Laboratory data

Experiment gives Na2B4O7 (P-1) a unit cell of 10.1 Å³ per atom.

Experiment gives Sr2MnMoO6 (P21/c) a unit cell of 12.8 Å³ per atom.

Experiments find that YbCd4B3O10 (Cm, 293 K) has a unit cell of 11.8 Å³ per atom.

Experiments find that InGaZn4O7 (P63/mmc) has a unit cell of a = 3.29 Å, c = 32.91 Å.

Experiment gives CdS (P63mc, film) a unit cell of a = 4.11 Å, c = 6.68 Å.

Experiment gives Cs(Bi2Te3)2 (C2/m, 293 K) a unit cell of a = 51.92 Å, b = 4.4 Å, c = 14.51 Å.

Experiment gives Ca5Pb3Cu (P-3c1) a unit cell of a = 9.41 Å, c = 7.05 Å.

Experiments find that RbCO2N4 (C2/c, 153 K) has a unit cell of 13.9 Å³ per atom.

Experiments find that LaWN3 (R3c, film) has a unit cell of a = 5.67 Å, c = 13.79 Å.

Experiment gives Na3OI (Pm-3m, powder, 295 K) a unit cell of a = 4.69 Å.

Experiments find that C37H20N9O (P-1, 293 K) has a unit cell of a = 9.15 Å, b = 11.37 Å, c = 15.93 Å.

Experiment gives MnH2O2 (P-3m1, 300 K) a unit cell of a = 3.25 Å, c = 4.48 Å, 8.2 Å³ per atom.

Experiment gives Co1.52MnGa1.48 (Fm-3m) a unit cell of a = 5.82 Å.

Experiment gives C4H2F2NO2 (C2/c, 299 K) a unit cell of 11.0 Å³ per atom.

Experiments find that RbTcO4 (I41/a) has a unit cell of a = 5.76 Å, c = 13.54 Å, 18.7 Å³ per atom.

Experiments find that CdPH5C2O4 (Pmn21, 100 K) has a unit cell of a = 5.9 Å, b = 9.78 Å, c = 4.99 Å, 11.1 Å³ per atom.